Values from experiment

| compound | unit cell, measured |
|---|---|
| CeVO4 (I41/amd, powder, zircon) | a = 7.383 Å, c = 6.485 Å |
| La3CI5 (P-1) | c = 9.728 Å |
| RuO2 (P42/mnm) | a = 4.492 Å, c = 3.107 Å, 10.45 Å³ per atom |
| La(BO2)3 (C2/c) | c = 6.498 Å |